Values from experiment

Experiments find that Rb2Sn4S9 (P212121) has a melting point of 928 K. Experiment gives Sb2Te3 (R-3m) a melting point of 893 K. Experiments find that LiGaO2 (Pna21) has a melting point of 1868 K. Experiment gives Ge (Fd-3m) a melting point of 1210 K. Experiments find that Cu2HgSnSe4 (I-42m) has a melting point of 970 K. Experiment gives TiC (Fm-3m) a melting point of 3373 K. Experiment gives HCCl3 (Pnma) a melting point of 210 K. Experiment gives CrB (Cmcm) a melting point of 2373 K. Experiment gives RbBr (Fm-3m) a melting point of 965.1 K. Experiments find that TlBiP2S6 (P21, powder) has a melting point of 868 K. Experiments find that MgMoO4 (C2/m) has a melting point of 1593 K. Experiments find that GeTe (Fm-3m) has a melting point of 997 K. Experiments find that Co(ReO4)2 (P-3m1) has a melting point of 1089 K. Experiments find that CH5NO2 (Pc) has a melting point of 389 K. Experiment gives GaP (F-43m) a melting point of 1730 K. Experiments find that TiCu (P4/nmm) has a melting point of 1244 K. Experiment gives Tm2O3 (P63/mmc) a melting point of 2682 K. Experiment gives C16H28N2O2Zn (C2) a melting point of 377 K. Experiments find that AgCrP2S6 (P2/c) has a melting point of 1058 K. Experiments find that Ca2SiO4 (P63/mmc) has a melting point of 2399 K. Experiment gives CoO (Fm-3m) a melting point of 2103 K. Experiment gives PbI2 (P-3m1) a melting point of 675 K. Experiments find that NaI (Fm-3m) has a melting point of 935 K. Experiment gives BaI2 (Pnma) a melting point of 984.1 K. Experiments find that CClN (Pmmn) has a melting point of 266.6 K. Experiment gives Ni (Fm-3m) a melting point of 1726 K. Experiment gives TiAu2 (I4/mmm) a melting point of 1728 K. Experiment gives BaTiO3 (P63/mmc) a melting point of 1885 K. Experiment gives ZrNi (Cmcm) a melting point of 1533 K. Experiment gives BaCl2 (Fm-3m) a melting point of 1235 K. Experiment gives VSi2 (P6422) a melting point of 1950 K. Experiments find that ThS2 (Pnma) has a melting point of 2178 K.